Band gap
- magnesium heptaboride: 1.9 eV
- iron hemiboride (Fe2B): 0 eV